The forbidden gap is 3.8 eV for RbWTaO6, 3.5 eV for CsLi0.2W1.8O6, 2.46 eV for Ba2CoWO6, 3.1 eV for Na2W4O13, 3.5 eV for CsMg0.25W1.75O6 and 3.5 eV for CsHf0.5W1.5O6.